Bandgap
- Yb2O3: 4.9 eV
- NaNbO3: 3.4 eV
- Sr2Sb2O7: 4.0 eV
- Zn4B6O12Se: 4.42 eV
- BiMnO3: 0.9 eV
- LiMgVO4: 3.43 eV
- Nd4Se3O4: 1.87 eV
- SrHfO3: 6.1 eV
- Be2SiO4: 8.5 eV
- PrFeO3: 1.99 eV